What is the band gap of CaBi₂? It has none, as it is a metal. CaNi₃ has a band gap of 0 eV. It is a metal. It takes around 4.16 eV to lift an electron across the band gap of CaSiN₂ (orthorhombic). Consider Ca₂SnS₄, which has a band gap of approximately 2.32 eV. Consider CaTa₄O₁₁, which has a band gap of 4.4 eV. The conduction band of Ca₂Pb lies 0.46 eV above its valence band.